CeCoSi has a gap of 0 eV. It is a metal.

For CdSiAs₂, the gap is 1.55 eV.